Values from experiment

As measured, C2H4N2O2 (P21/c, 100 K) is found to have a unit cell of a = 3.49 Å, b = 6.19 Å, c = 8.95 Å.

Ag2B8O13 (P21/c) was studied experimentally, and its unit cell equals 10.8 Å³ per atom.

ErGa3 (Pm-3m) was studied experimentally, and its unit cell equals a = 4.21 Å, 18.7 Å³ per atom.

MoPbSeO6 (P-1, 200 K) was studied experimentally, and its unit cell equals 14.5 Å³ per atom.

As measured, Ag0.634Pd0.366 (Fm-3m, 130 nm) is found to have a unit cell of a = 4.01 Å.

NaSbGeO5 (C2/c) was studied experimentally, and its unit cell equals a = 6.71 Å, b = 8.88 Å, c = 7.21 Å.

Sr3ZnPtO6 (R-3c, 293 K) was studied experimentally, and its unit cell equals a = 9.63 Å, c = 11.23 Å.

As measured, TbAs (Fm-3m, powder) is found to have a unit cell of a = 5.82 Å.

As measured, Ni0.8Co1.2B (I4/mcm, nanostructure, 293 K) is found to have a unit cell of a = 5.01 Å, c = 4.21 Å.

As measured, YbB12 (Fm-3m, 140 K) is found to have a unit cell of a = 7.46 Å, 8.0 Å³ per atom.

As measured, TmIn3 (Pm-3m) is found to have a unit cell of a = 4.55 Å, 23.5 Å³ per atom.

As measured, Mo0.869Ti0.120C0.011 (Im-3m) is found to have a unit cell of a = 3.15 Å.

C4H6DyFO6 (C2/m, 293 K) was studied experimentally, and its unit cell equals 10.0 Å³ per atom.

As measured, Bi3S3O2 (I4/mmm) is found to have a unit cell of a = 3.97 Å, c = 41.28 Å, 20.3 Å³ per atom.

As measured, MgAg3 (Pm-3m) is found to have a unit cell of a = 4.11 Å, 17.3 Å³ per atom.

As measured, ThSiO4 (I41/amd) is found to have a unit cell of a = 7.14 Å, c = 6.33 Å, 13.4 Å³ per atom.

CH2N2 (P21/c, 293 K) was studied experimentally, and its unit cell equals 8.9 Å³ per atom.

KRhF6 (R-3, powder) was studied experimentally, and its unit cell equals a = 7.46 Å.

Sr2CaMoO6 (P21/c) was studied experimentally, and its unit cell equals 13.8 Å³ per atom.

YMnO3 (P63cm, powder, 298 K) was studied experimentally, and its unit cell equals a = 6.12 Å, c = 11.38 Å.

As measured, LiLa2IrO6 (P21/c) is found to have a unit cell of a = 5.55 Å, b = 5.64 Å.

Na2H4Pt (I4/mmm, powder) was studied experimentally, and its unit cell equals a = 5.27 Å, c = 6.79 Å.

Al8Cr5 (R3m) was studied experimentally, and its unit cell equals a = 12.72 Å, c = 7.94 Å, 14.3 Å³ per atom.

CoO (P63mc, powder) was studied experimentally, and its unit cell equals a = 3.24 Å, c = 5.2 Å.